What is the energy gap of YbPd2Si2? It has none, as it is a metal.

What is the energy gap of PdTh2? It has none, as it is a metal.

Pd3B is a metallic conductor, and has no energy gap.

LaPdBi is a narrow-gap material with an energy gap of about 0.05 eV.

CaPd2Ge2 has an energy gap of 0 eV. It is a metal.

What is the energy gap of Pd3Te? It has none, as it is a metal.

For ScPdSb, Eg = 0.23 eV.

For LaPd3, the energy gap is zero.

PdSb is a metal (Eg = 0 eV).

Ta4Pd3Te16 has no energy gap: it is a metal.